Q: What unit cell has been measured for Sr(MnSb)2 (P-3m1, 120 K)?
A: a = 4.58 Å, c = 7.73 Å.

Q: What unit cell has been measured for GaV4S8 (F-43m, powder, 300 K)?
A: a = 9.66 Å.

Q: What unit cell has been measured for Sr2Cu(BO3)2 (P21/c)?
A: a = 5.71 Å, b = 8.8 Å, c = 6.03 Å.

Q: What unit cell has been measured for Co1.005Nb3S6 (P6322, 300 K)?
A: a = 5.77 Å, c = 11.92 Å.

Q: What unit cell has been measured for LiFeAs (P4/nmm, powder, tetragonal 111-type)?
A: a = 3.78 Å, c = 6.36 Å.

Task: give the experimental result for V2Ni2.79Co0.21O8 (Cmce, 15 K).
Answer: unit cell a = 5.93 Å, b = 11.39 Å, c = 8.23 Å

Q: What unit cell has been measured for ZrAs (P63/mmc, powder)?
A: c = 12.87 Å.

Q: What unit cell has been measured for LaCuGe (P6/mmm)?
A: a = 4.33 Å, c = 4.04 Å.